Laboratory data

Experiment gives Hf (P63/mmc) a unit cell of a = 3.197 Å, c = 5.058 Å, 22.38 Å³ per atom.

Experiments find that NaMo3P3O16 (P-1) has a unit cell of 13.00 Å³ per atom.